Ta₂Ge is a metal, with no band gap.

TlTaS₃ exhibits a band gap of around 0.78 eV.

Ta₂AlC is a metal, with no band gap.

SbTa₃ is a metal ($E_g$ = 0 eV).